Some typical values of the band gap are 0.5 eV for K2V3O8 and 2.59 eV for Ca5Mg4(VO4)6.